Values from experiment

Fe2SiO4 (Pnma, elastic) was studied experimentally, and its Debye temperature equals 507 K.